Experimental results

Experiments find that Al2TiO5 (Cmcm, pseudobrookite, (Cmcm setting, along a, 295 to 873 K) has a linear thermal expansion coefficient of -1.4 10⁻⁶/K. Experiment gives UAl3 (Pm-3m, 273 to 573 K) a linear thermal expansion coefficient of 17 10⁻⁶/K. Experiments find that Ti0.83Nb0.17 (Cmcm, orthorhombic alpha'' martensite, along a, 323 to 588 K) has a linear thermal expansion coefficient of 81 10⁻⁶/K. Experiment gives Hf2SC (P63/mmc, polycrystal, in the basal plane, 295 to 873 K) a linear thermal expansion coefficient of 7.5 10⁻⁶/K.